Reported measurements

Task: give the experimental result for C3H7O2NS (P21/c, 298 K).
Answer: unit cell 9.97 Å³ per atom

Task: give the experimental result for ZnP2H16C5Cl2O9 (P-1, 120 K).
Answer: unit cell 10.27 Å³ per atom

Q: What unit cell has been measured for ErP (Fm-3m, powder)?
A: a = 5.6 Å.

Task: give the experimental result for FeCoNiPd (Fm-3m).
Answer: unit cell a = 3.683 Å

Task: give the experimental result for BiBO3 (P21/c).
Answer: unit cell a = 6.585 Å, b = 5.027 Å, c = 8.349 Å

Q: What unit cell has been measured for H16PdC5N2Cl4 (P21/c, 298 K)?
A: 10.84 Å³ per atom.

Q: What unit cell has been measured for Ba8Eu(BN2)6 (Fd-3m, powder)?
A: a = 15.95 Å.

Task: give the experimental result for Ta2Ni (I4/mcm).
Answer: unit cell a = 6.197 Å, c = 4.86 Å, 15.55 Å³ per atom

Task: give the experimental result for EuZn2Ge2 (P4/nmm).
Answer: unit cell a = 4.309 Å, c = 10.793 Å

Q: What unit cell has been measured for AgLaMo2O8 (I-4)?
A: a = 5.357 Å, c = 11.753 Å.

Task: give the experimental result for ZnPH5C2N4O3 (P21/c, 298 K).
Answer: unit cell 11.30 Å³ per atom

Task: give the experimental result for Na5YC4O12 (P21/c).
Answer: unit cell 12.29 Å³ per atom